Reported measurements

GdCo4Ga (P6/mmm, 4 K) was studied experimentally, and its saturation moment per atom equals 0.35 μB.

GaFe0.25Cr0.75Co2 (Fm-3m, 4.2 K) was studied experimentally, and its saturation moment per atom equals 0.8725 μB.

UMn2Ge2 (I4/mmm) was studied experimentally, and its saturation moment per atom equals 1.23 μB.

CeLiBi2 (P4/nmm, tetragonal CeTX2 type, in the basal plane, 1.8 K) was studied experimentally, and its saturation moment per atom equals 0.315 μB.